NbNi₂Ga is metallic, so its band gap is 0 eV.

The accepted value for the band gap of CuNbN₂ is approximately 1.3 eV.

For Nb₂PdSe₅, the band gap is zero.

Nb₂Pt is a metal (Eg = 0 eV).

BaNbO₂N is a semiconductor. Its band gap is 1.7 eV.

Na is a metal (Eg = 0 eV).

What is the band gap of Na₂SrSnS₄? It is around 3.12 eV.

The band gap of BiNa is 0 eV, as it is metallic.

The conduction band of Na₂ZnSnS₄ lies around 3.1 eV above its valence band.

The valence and conduction bands of NaH₃(SeO₃)₂ are separated by 4.95 eV.